| Material | E_g (eV) |
|---|---|
| HgEuGeSe₄ | 1.97 |
| SrHgGeSe₄ | 2.42 |
| CdHgC₄(SN)₄ | 3.27 |
| In0.4Ga1.6HgSe4 | 1.99 |
| HgGa₂S₄ | 2.84 |
| Hg₃AsSe₄I | 2.13 |
| AgHgPS₄ | 2.63 |
| BaHgSe₂ | 1.56 |
| Hg₂Cl₂ | 3.5 |
| HgIn₂Se₄ | 1.45 |